Some typical values of the band gap are 1.0 eV for MgCu2O3, 6.05 eV for Na2Ca2(CO3)3, 1.41 eV for Gd2CuO4, 3.8 eV for Tb2O3, 2.43 eV for Sr2GaO3CuS and 4.1 eV for LiNb0.75Ta0.25O3.